LaTmS₃
Energy gap: 1.6 eV

TmMo₆S₈
Energy gap: 0 eV

UPt₄Ge₁₂
Energy gap: 0 eV

UPdSn
Energy gap: 0 eV

MnU₆
Energy gap: 0 eV

C₂RhU₂
Energy gap: 0 eV

UFe₂Si₂
Energy gap: 0 eV

UCuSn
Energy gap: 0 eV

URu₄B₄
Energy gap: 0 eV

UCu₂Ge₂
Energy gap: 0 eV